Cu2I2Se6
Energy gap: 1.95 eV

CsCu2Br3
Energy gap: 3.89 eV

BaCuTeF
Energy gap: 2.3 eV

LaOCuS
Energy gap: 3.1 eV